{"formula": "NaF (Fm-3m, 298.15 K)", "source": "measured", "Grüneisen parameter": 1.7}
{"formula": "Mg2Ge (Fm-3m, polycrystal, 295 K)", "source": "measured", "Grüneisen parameter": 1.5}
{"formula": "Cu (Fm-3m, 298 K)", "source": "measured", "Grüneisen parameter": 2}
{"formula": "ThO2 (Fm-3m, 350 K)", "source": "measured", "Grüneisen parameter": 2.1}